PrCrO3 exhibits a band gap of 3.2 eV.

PrFe4As12 has a band gap of 0 eV. It is a metal.

Pm is a metallic conductor, and has no band gap.

K2PdCl4 possesses a band gap of 1.83 eV.

The band gap of Pd2ZrIn is 0 eV, as it is metallic.

The band gap of Pd0.5Co0.5 is 0 eV, as it is metallic.

Pd5Te is metallic, so its band gap is 0 eV.

Nb2PdSe5 is a metal (Eg = 0 eV).

Ge2Pd2Yb is a metallic conductor, and has no band gap.

What is the band gap of Pd? It has none, as it is a metal.